Rb₂TeBr₆ possesses a bandgap of 2.19 eV.

It takes 2.88 eV to lift an electron across the bandgap of CsPbBrCl₂.